Reported measurements

composition	effective paramagnetic moment (experimental) [μB]
Ce (Fm-3m, the highest of reported values from 2.4 μB, from the magnetic susceptibility)	2.52
BaCe2ZnS5 (I4/mcm, fitted from 120 to 300 K, from a Curie–Weiss fit)	2.52
PuRh2 (Fd-3m, from the magnetic susceptibility)	0.88
HoCdCu4 (F-43m, from the high-temperature magnetic susceptibility)	10.5
PrPt (Cmcm, fitted above 180 K, from the magnetic susceptibility, on a polycrystal)	3.46
PrPd2Si2 (I4/mmm, fitted above 50 K, from a Curie–Weiss fit, on a polycrystal)	3.59
GdScGe (I4/mmm)	7.8
CeRhSi3 (I4mm, from the magnetic susceptibility, on a single crystal)	2.65
PrRh6Ge4 (P-6m2, along c, fitted above 100 K, from a Curie–Weiss fit to susceptibility, on a single crystal)	3.56
DyBiPt (F-43m, from a Curie–Weiss fit, on a single crystal)	10.9
Gd2CoGa8 (P4/mmm, along c, from the magnetic susceptibility, on a single crystal)	7.9
PrRh3C (Pm-3m, from a Curie–Weiss fit, on a polycrystal)	3.58
InNiTm (P-62m, from the magnetic susceptibility, on a polycrystal)	7.5
Au3Bi4Ce3 (I-43d, fitted from 100 to 350 K, by a Curie–Weiss fit, on a single crystal)	2.51
Yb2Ni12P7 (P-6, in the basal plane, fitted above 150 K, from a modified Curie–Weiss fit, on a single crystal)	4.22
EuNi2Ge2 (I4/mmm, from the magnetic susceptibility, on a single crystal)	7.69
HoB4 (P4/mbm, along c, fitted above 50 K, from the magnetic susceptibility, on a single crystal)	10.6